Experimental results

compound	value (experimental) [Å^3/kbar]
ZrSiO4 (I41/amd): Slope of the unit-cell volume (four formula units) with hydrostatic pressure, dV/dP, linear fit over 0-48 kbar at room temperature (negative: the cell shrinks from 260.79 Å^3)	-0.1079